Hg₃AsS₄Cl
Band gap: 2.41 eV

Ce₆Si₄S₁₇
Band gap: 2.56 eV

Ba4Hf1.056Zr2.944S12
Band gap: 1.88 eV

Sr₂Sb₂S₃O₂
Band gap: 2.44 eV